Experimental results

[measured] Eu(SiPd)2 (I4/mmm, film, 46 nm, (001) face): Temperature of a resistivity and Hall anomaly, tentatively ascribed to magnetic (possibly antiferromagnetic) ordering, in a 46 nm (001) EuPd2Si2 film clamped to MgO; nearly independent of thickness (18 K at 24 nm, 19 K at 64 nm). No magnetization was measured: value = 19 K
[measured] SrO (Fm-3m): Critical (upper consolute) temperature of the solid-state miscibility gap in rock-salt CaxSr1-xO, ±3 K, at a Ca fraction x = 0.53 ± 0.01; below it the solid solution separates into Sr-rich and Ca-rich phases: value = 1173 K
[measured] BaFeO3 (Pm-3m): Approximate temperature of the peak magnetic entropy change (50 kOe field) of the cubic helimagnet Ba0.8Sr0.2FeO3, with 20% of the Ba replaced by Sr; it falls from about 116 K in BaFeO3: value = 77 K
[measured] Dy (P63/mmc, film): Neel temperature (onset of helical antiferromagnetic order) of 4-40 nm Dy(0001) films under compressive (negative) biaxial basal-plane strain between Lu layers (nominal misfit about -2.4%); approximately unchanged from unstrained bulk Dy: value = 178 K
[measured] MnSb (P63/mmc, polycrystal): Ferromagnetic Curie temperature with 20% of the Mn replaced by Cr, Mn0.8Cr0.2Sb; lowered from 480 K in undoped MnSb made the same way: value = 450 K
[measured] Ca(FeAs)2 (I4/mmm): Tetragonal-orthorhombic structural transition temperature, on warming, of CaFe2-xNixAs2 with x = 0.027 (1.35% of Fe replaced by Ni); 172 K when undoped: value = 129 K
[measured] NaBr (Fm-3m): Critical (consolute) temperature of demixing of rock-salt Na(1-x)Li(x)Br solid solutions: the top of the miscibility gap, below which they separate into Na-rich and Li-rich phases (positive excess Gibbs energy of mixing), from a thermodynamic fit to the demixing boundary measured by X-ray diffraction: value = 513 K
[measured] FePd3 (Pm-3m): Approximate temperature below which ordered FePd3 with about 40% of its Pd (not its Fe) replaced by Pt, Fe(Pd0.6Pt0.4)3, changes on cooling from a collinear ferromagnet, as pure FePd3 is, to a canted two-sublattice arrangement of the Fe moments: value = 140 K
[measured] Nb3Rh (Pm-3n): Superconducting transition temperature with Au in place of 10% of the Rh, against 2.64 K in pure Nb3Rh: value = 2.7 K
[measured] GaMo2C (P63/mmc, film): Ferromagnetic-to-paramagnetic transition temperature of Mo2GaC with half of the Mo replaced by Mn, (Mo0.5Mn0.5)2GaC, as an epitaxial film: value = 220 K
[measured] KNO3 (R3m, film): Lowest temperature to which the ferroelectric phase III (R3m) persists in thin KNO3 films of unstated thickness: 273 K, 105 K below the bulk's lower limit of 378 K (not a Curie temperature): value = 273 K
[measured] Sr2MnClO3 (P4/nmm): Curie-Weiss temperature of paramagnetic Sr2MnO3Cl (not an ordering temperature); the negative sign means that the dominant exchange between Mn spins is antiferromagnetic: value = -284 K
[measured] VCo2Sn (Fm-3m): Ferromagnetic Curie temperature of Co2TiSn, with all V replaced by Ti (x = 1 end of Co2V1-xTixSn), up from 95 K in Co2VSn: value = 371 K
[measured] V3S4 (C2/m, powder): Neel temperature of V3S4 with one third of the V replaced by Fe (FeV2S4): long-range, essentially collinear antiferromagnetic order with propagation vector (1/2, 0, 1/2) in I2/m: value = 135 K
[measured] EuGa4 (I4/mmm): Magnetic ordering temperature (paramagnet to incommensurate antiferromagnetic spin density wave of Eu moments) with 40% of the Ga in EuGa4 replaced by Al: value = 17.8 K
[measured] MoTe2 (P21/m): Temperature of the structural transition from monoclinic 1T' to polar orthorhombic Td stacking in MoTe2-xSex with x = 0.07 (3.5% of Te replaced by Se); mean of the resistivity kinks on cooling (262 K) and heating (292 K), against 252 K undoped: value = 277 K